MoTe2 (Pmn21, Td orthorhombic, 120 K) | measured | unit cell c = 13.889 Å
Mg3AlPt2 (Fd-3m) | measured | unit cell a = 11.802 Å, 17.12 Å³ per atom
Yb4Ge6Rh7 (Im-3m) | measured | unit cell a = 8.253 Å, 16.53 Å³ per atom
Fe7O9 (C2/m, monoclinic C2/m, 300 K) | measured | unit cell a = 9.696 Å, b = 2.895 Å, c = 11.428 Å
In0.99Bi0.01 (I4/mmm, 78 K) | measured | unit cell c = 4.956 Å
C12H20FeN6O6S2 (P-1, 130 K) | measured | unit cell 10.78 Å³ per atom
C8H16Au2N8Zn (C2/m, 293 K) | measured | unit cell 11.16 Å³ per atom
EuIr2B2 (Fddd) | measured | unit cell a = 6.014 Å, b = 9.343 Å, c = 10.672 Å
LiH9C5O2 (P21/c, 100 K) | measured | unit cell 8.75 Å³ per atom
Cs2InAgCl6 (Fm-3m, 213 K) | measured | unit cell a = 10.469 Å, 28.68 Å³ per atom
BiSCl (Pnma, powder) | measured | unit cell a = 7.75 Å, b = 3.994 Å, c = 9.976 Å
H9PbC6S2ClO10 (P21/c, 295 K) | measured | unit cell 11.32 Å³ per atom
YbZn2P2 (P-3m1) | measured | unit cell a = 4.035 Å, c = 6.774 Å
Gd3Co2.2Si1.8 (Cmcm) | measured | unit cell a = 4.123 Å, b = 10.308 Å, c = 12.793 Å
Sr0.9955Pr0.003Ti0.2Zr0.8O3 (Pnma) | measured | unit cell a = 5.78 Å, b = 8.111 Å, c = 5.729 Å
Co1.4MnGa1.6 (Fm-3m) | measured | unit cell a = 5.827 Å
K2MgB4H20N4 (I41/a, 298 K) | measured | unit cell a = 9.597 Å, c = 13.581 Å, 10.09 Å³ per atom
Ce2Co3Ge5 (Ibam, powder, orthorhombic U2Co3Si5 type) | measured | unit cell a = 9.802 Å
Ta0.25Hf0.75C (Fm-3m) | measured | unit cell a = 4.59 Å
Ba3In2O5Cu2S2 (I4/mmm) | measured | unit cell a = 4.18 Å
CuH6C4N3 (P42/n, 293 K) | measured | unit cell a = 13.47 Å, c = 6.142 Å, 9.95 Å³ per atom
CuAlSe2 (I-42d) | measured | unit cell a = 5.602 Å, c = 10.944 Å
N2H14CoC4O6Cl2 (P21/c, 293 K) | measured | unit cell 9.65 Å³ per atom
LuRhO3 (Pnma, powder) | measured | unit cell a = 5.67 Å, b = 7.512 Å, c = 5.185 Å